The band gap of Nb2N is 0 eV, as it is metallic. For SmHfO2N, the band gap is approximately 2.85 eV.